The forbidden gap is 1.79 eV for caesium triiodide, 1.58 eV for C₂₄H₅₆BiI₉N₄, 2.08 eV for arsenic triiodide, 3.94 eV for gallium(III) iodate, 3.1 eV for Cs₂NaScI₆ and 4.2 eV for lutetium(III) iodide.